Band gap
- Ti2InN: 0 eV
- Al1.04In0.96P2: 2.3 eV
- HgIn2Se4: 1.45 eV
- In4Te3: 0.48 eV